Bandgap
- iridium diarsenide: 1.0 eV
- CaKFe4As4: 0 eV
- BaPd2As2: 0 eV
- K2SnAs2S6: 1.89 eV
- Na0.2K0.8AsSe2: 2.07 eV
- diiron arsenide: 0 eV